By experiment, one obtains for LiB3O5 (Pna21, 123 K) a unit cell of a = 8.439 Å, b = 7.372 Å, c = 5.195 Å, 8.98 Å³ per atom.
By experiment, one obtains for C16H12N2NiO8S4 (P-1, 173 K) a unit cell of 11.45 Å³ per atom.
By experiment, one obtains for C11H6Cl (P21/c, 110 K) a unit cell of 10.48 Å³ per atom.
Measurements on C2H7O4N5 (P21/c, 100 K) yield a unit cell of 9.01 Å³ per atom.
Measurements on GdCoNi4 (P6/mmm) yield a unit cell of a = 4.925 Å, c = 3.97 Å.
Measurements on AgSbF6 (Ia-3, powder) yield a unit cell of a = 9.857 Å.
By experiment, one obtains for BaTiSi3O9 (P-6c2) a unit cell of a = 6.641 Å, c = 9.759 Å, 13.31 Å³ per atom.
By experiment, one obtains for Ag2CuCrF7 (Imma, powder) a unit cell of a = 7.21 Å, b = 10.454 Å, c = 7.787 Å.
By experiment, one obtains for C7H11Cl3O (P-1, 180 K) a unit cell of 11.51 Å³ per atom.
Measurements on Cd(IO3)2 (P212121, 298 K) yield a unit cell of b = 5.856 Å.
By experiment, one obtains for Pb5(SI3)2 (C2/m) a unit cell of a = 14.338 Å, b = 4.437 Å, c = 14.552 Å.
By experiment, one obtains for Hf2Au (I4/mmm, powder) a unit cell of a = 3.231 Å, c = 11.606 Å.
Measurements on CuGaS2 (I-42d) yield a unit cell of a = 5.34 Å, c = 10.47 Å.
Measurements on NdSBr (P21/c) yield a unit cell of a = 6.94 Å, c = 6.91 Å.
Measurements on C16H8F4I2N2O2 (P-1, 90 K) yield a unit cell of a = 4.228 Å, b = 8.009 Å, c = 13.569 Å.
By experiment, one obtains for C7H7OS (P-1, 298 K) a unit cell of 10.43 Å³ per atom.